| Material | Energy gap (eV) |
|---|---|
| RbTiPO5 | 3.35 |
| RbEr2AsS7 | 2.42 |
| rubidium calcium trifluoride | 10.9 |
| rubidium metavanadate | 3.1 |